Some typical values of the bandgap are 1.9 eV for Si4P4Ru, 0 eV for HfRuP, 1.95 eV for Ag6PS5Br, 1.0 eV for yttrium phosphide (YP), 0.4 eV for osmium tetraphosphide (OsP4), 2.06 eV for NaGe3P3, 0.9 eV for germanium monophosphide, 1.46 eV for Co(SiP)3, 1.18 eV for FeSi4P4 and 0.8 eV for RuPAs.